BaPS3 exhibits a band gap of about 4.3 eV.

BaFMgBi has a band gap of around 0.9 eV.

Consider Ba2BiInS5, which has a band gap of 1.55 eV.

The accepted value for the band gap of Ba3GeO is around 0.58 eV.

What is the band gap of Ag2BaGeS4? It is 2.12 eV.

Barium molybdate (BaMoO4) is known to have a band gap of about 4.43 eV.

For BaAu2S2, E_g = 2.49 eV.

Consider BaZr0.96Fe0.04O3, which has a band gap of 3.4 eV.

Ba2As1.25Bi0.75Se5's band gap is approximately 1.37 eV.

With a band gap of around 3.2 eV, barium nickel tungstate is a wide-gap material.